It takes 0.5 eV to lift an electron across the band gap of tricesium bismuthide (Cs₃Bi).

The band gap is 2.8 eV in Bi₃O₄Cl, against 2.17 eV in LaBiFe₂O₆.

Bi₂Mo₂O₉ is characterized by a band gap of about 3.1 eV.